| Compound | Bandgap (eV) |
|---|---|
| Mg3Sb1.4Bi0.6 | 0.27 |
| SrBiClO2 | 3.5 |